Experimental results

CsSnCl3 (P21/c, for ¹³³Cs, at room temperature, from NMR spinning sidebands, on a powder, for Cs) was studied experimentally, and its quadrupole coupling equals 0.19 MHz.
MgB2 (P6/mmm, for ¹¹B, by nuclear magnetic resonance, for B) was studied experimentally, and its quadrupole coupling equals 1.7 MHz.